Measured properties

Experiments find that C4H11NO2 (Im-3m) has a melting point of 380.6 K.
Experiment gives Hf (Im-3m) a melting point of 2495 K.
Experiment gives NaH2N (Fddd, powder) a melting point of 473 K.
Experiment gives BaZrO3 (Pm-3m) a melting point of 2923 K.
Experiments find that BaF2 (Fm-3m) has a melting point of 1628 K.
Experiment gives TmBi (Fm-3m) a melting point of 2053 K.
Experiments find that HfTaC2 (Fm-3m) has a melting point of 4077 K.
Experiment gives UB2 (P6/mmm) a melting point of 2658 K.
Experiment gives InBi (P4/nmm) a melting point of 382 K.
Experiments find that Bi (R-3m) has a melting point of 544 K.
Experiments find that Pr (Im-3m) has a melting point of 1204 K.
Experiments find that Tc (P63/mmc) has a melting point of 2430 K.
Experiments find that Ba2As1.25Bi0.75Se5 (P21) has a melting point of 1054 K.
Experiment gives LiMnPO4 (Pnma) a melting point of 1292 K.
Experiments find that ReB2 (P63/mmc) has a melting point of 2673 K.
Experiments find that ZnMoO4 (P-1) has a melting point of 1276 K.
Experiments find that PbCl4 (C2/c) has a melting point of 258 K.
Experiments find that NdSe (Fm-3m, polycrystal) has a melting point of 2350 K.
Experiments find that Al2Y (Fd-3m) has a melting point of 1758 K.
Experiments find that C9H4Cl3IO (P-1) has a melting point of 386 K.
Experiment gives Li2SiO3 (Cmc21) a melting point of 1474 K.
Experiment gives LiCl (Fm-3m) a melting point of 883 K.
Experiments find that NdMg3 (Fm-3m) has a melting point of 1053 K.
Experiment gives Rb3TbBr6 (Fm-3m) a melting point of 1047 K.
Experiment gives CaTiO3 (Pm-3m) a melting point of 2248 K.
Experiment gives FeS (P63/mmc) a melting point of 1465 K.
Experiment gives LiAsSe2 (Fm-3m) a melting point of 808 K.
Experiments find that GdTl3 (Pm-3m) has a melting point of 1263 K.
Experiment gives Mn5Si3 (P63/mcm) a melting point of 1573 K.
Experiment gives Bi2Se3 (R-3m) a melting point of 978 K.
Experiments find that VC0.88 (Fm-3m) has a melting point of 2923 K.
Experiments find that NaCl (Fm-3m) has a melting point of 1075 K.